MgSnN₂ is a semiconductor whose energy gap is 2.3 eV.

MgTi₂O₅ is a wide-gap material. Its energy gap is approximately 3.6 eV.